GdRh2Si2 has a band gap of 0 eV. It is a metal.

IrSiZr is a metallic conductor, and has no band gap.

Ce3Br(SiS4)2 is characterized by a band gap of 2.82 eV.

The band gap of Ce4Si3S12 is 2.38 eV.

Cu2.03Zn1.04Ge0.66Si0.31Se4 is known to have a band gap of 1.47 eV.

Lanthanum monosilicide (LaSi) is a metallic conductor, and has no band gap.